Researchers measured UCu5 (F-43m, cubic AuBe5 type) and found that its magnetic order is antiferromagnetic.
Researchers measured NdB4 (P4/mbm, all-in-all-out in plane, with a spin-density wave out of plane, by neutron diffraction, on a single crystal, at low temperature) and found that its magnetic order is antiferromagnetic.
Researchers measured KFe(SO4)2 (C2/m, in a sine-wave pattern, at 1.3 K, by neutron diffraction, on a powder) and found that its magnetic order is antiferromagnetic.
Researchers measured ScMn6Ge6 (P6/mmm, in an incommensurate double cone, at 1.5 K, by neutron diffraction, on a powder) and found that its magnetic order is antiferromagnetic.
When Fe3Ga4 (C2/m, base-centered monoclinic) is measured, the magnetic order is ferromagnetic.
Researchers measured HoMnO3 (Pnma, of the Mn moments, in an E-type pattern, at low temperature, for Mn) and found that its magnetic order is antiferromagnetic.
When CeS (Fm-3m, in an fcc type II pattern, at 4.2 K, by neutron diffraction) is measured, the magnetic order is antiferromagnetic.
Researchers measured PrPt (Cmcm, at 4.2 K, by neutron diffraction, on a polycrystal) and found that its magnetic order is ferromagnetic.
When Cu2MnBO5 (P21/c, monoclinic ludwigite) is measured, the magnetic order is ferrimagnetic.
Researchers measured MnCaTa2O7 (Pmn21, powder, n=2 Ruddlesden-Popper-type layered perovskite, polar orthorhombic, 1.5 K) and found that its magnetic order is antiferromagnetic.
Researchers measured UFeSi (Pnma, by magnetic susceptibility, on a single crystal) and found that its magnetic order is none.
Researchers measured B2C2Gd (P4/mbm, on a single crystal, at low temperature) and found that its magnetic order is antiferromagnetic.
Researchers measured CrBr2 (C2/m, monoclinic ribbon-chain layered, distorted CdI2-type, 3.7 K) and found that its magnetic order is antiferromagnetic.
When CoCO3 (R-3c, canted, with a weak spontaneous moment) is measured, the magnetic order is antiferromagnetic.
When UO2 (Pa-3, fluorite-derived, low-temperature ordered phase) is measured, the magnetic order is antiferromagnetic.
When FeF3 (Fd-3m, in an all-in/all-out pattern, by neutron diffraction, at low temperature) is measured, the magnetic order is antiferromagnetic.
When GdTiO3 (Pnma, with the Ti moments opposite to those of Gd, at low temperature) is measured, the magnetic order is ferrimagnetic.
When SmScSi (I4/mmm) is measured, the magnetic order is ferromagnetic.
When CoSO4 (Pnma, at 4.2 K, by neutron diffraction) is measured, the magnetic order is antiferromagnetic.
Researchers measured MnSb2O6 (P-31m, by magnetic susceptibility and specific heat, on a powder, at low temperature) and found that its magnetic order is antiferromagnetic.
Researchers measured Nb3CrS6 (P6322, twisted into a helix of about 48 nm, at low temperature) and found that its magnetic order is ferromagnetic.
Researchers measured SbCrS3 (Pnma, in a C-type pattern, at 4 K, by neutron diffraction, on a powder) and found that its magnetic order is antiferromagnetic.
When RbVBr3 (P63cm, in a triangular pattern, by susceptibility and torque measurements, at low temperature) is measured, the magnetic order is antiferromagnetic.
When TmCrO3 (Pnma, of the Cr moments, with Cr in a canted G-type pattern, at 3.5 K, by neutron diffraction, on a powder, for Cr) is measured, the magnetic order is antiferromagnetic.
Researchers measured CoErSi (Pnma, of the Er moments, at low temperature, for Er) and found that its magnetic order is ferromagnetic.
When GdFeAsO (P4/nmm, of the Fe moments, a spin-density wave, from an anomaly in resistivity, on a polycrystal, at low temperature, for Fe) is measured, the magnetic order is antiferromagnetic.
When EuMn2P2 (P-3m1, trigonal CaAl2Si2-type) is measured, the magnetic order is antiferromagnetic.
When TbMn2O5 (Pbam, orthorhombic RMn2O5 type) is measured, the magnetic order is antiferromagnetic.
When Ca3ReO5Cl2 (Pnma, orthorhombic Type I) is measured, the magnetic order is antiferromagnetic.
Researchers measured Mn4N (Pm-3m, at 300 K, by neutron diffraction) and found that its magnetic order is ferrimagnetic.
When CuFe2Ge2 (Pmma, of the Fe moments, in an incommensurate spin-density wave, at 4 K, by neutron diffraction, on a powder, for Fe) is measured, the magnetic order is antiferromagnetic.
When EuP2Rh2 (I4/mmm, on a polycrystal, at low temperature) is measured, the magnetic order is antiferromagnetic.